Bandgap
- MnU6: 0 eV
- Na8Mn2(Ge2Se6)2: 1.95 eV
- lithium manganese oxide: 1.2 eV
- Zn0.88Mn0.12Te: 2.32 eV